Experimental results

H6C3Br2O (C2/c, 110 K) | measured | unit cell 13.71 Å³ per atom
K2FeF5 (Pbam) | measured | unit cell a = 7.359 Å, b = 23.09 Å, c = 5.705 Å, 15.15 Å³ per atom